Terbium dodecaboride is a metal, with no band gap.

The band gap of terbium dioxide is 2.0 eV.

Terbium chromite is a wide-gap material. Its band gap is 3.27 eV.

Consider Lu0.5Tb0.5VO4, which has a band gap of approximately 3.0 eV.

TbMn2O5 possesses a band gap of 1.4 eV.

For Cu3TbS3, E_g = 1.62 eV.